Laboratory data

RbReO4 (I41/a, powder, 295 K) was studied experimentally, and its unit cell equals a = 5.83 Å, c = 13.25 Å.

CuAsF6 (R-3, powder) was studied experimentally, and its unit cell equals a = 5.13 Å, c = 13.87 Å.

Mn3Cu2O8 (C2/m) was studied experimentally, and its unit cell equals 10.0 Å³ per atom.

As measured, SrRuO3 (Pnma, powder, 300 K) is found to have a unit cell of a = 5.54 Å, b = 7.85 Å, c = 5.57 Å.

C14H32I4N2Pb (P21/c, 100 K) was studied experimentally, and its unit cell equals 11.7 Å³ per atom.

As measured, NdAuAs2 (P4/nmm, powder) is found to have a unit cell of a = 4.08 Å, c = 10.19 Å.

As measured, GeH4 (P212121, powder, 5 K) is found to have a unit cell of a = 4.54 Å.

YFeSi (P4/nmm, powder) was studied experimentally, and its unit cell equals c = 6.8 Å.

CaH4SO6 (C2/c) was studied experimentally, and its unit cell equals 10.3 Å³ per atom.

CdHg(SeCN)4 (I-4) was studied experimentally, and its unit cell equals a = 11.66 Å.

As measured, C7H9BrCuN (C2/c, 298 K) is found to have a unit cell of 11.1 Å³ per atom.

As measured, Cu3BiS3 (P212121, powder, 300 K) is found to have a unit cell of b = 7.67 Å.